Reported measurements

According to lab measurements, Cr3C2 (Pnma, polycrystal, 99.84% dense) has a Vickers hardness of 20.3 GPa.